Ca3Al2Ge3O12 is an insulator with a band gap of 6.0 eV. What is the band gap of Al0.28In1.72Se3? It is approximately 2.0 eV. What is the band gap of Ca5Al2Sb6? It is 0.5 eV. Eg(Al2O3 (sapphire)) = 9.0 eV. LuAl3 is a metallic conductor, and has no band gap. The valence and conduction bands of AgAlO2 are separated by about 2.95 eV.